The energy gap is 1.12 eV for europium(II) oxide, 1.5 eV for distrontium cuprate (Sr2CuO3), 3.9 eV for strontium pyroniobate, 2.85 eV for Bi2O2(BO2(OH)), 2.2 eV for copper pyrovanadate, 4.9 eV for RbSc(SeO3)2, 3.7 eV for Pr2TeO6, 4.4 eV for CsNdTa2O7, 3.8 eV for AgScO2 and 8.5 eV for beryllium orthosilicate.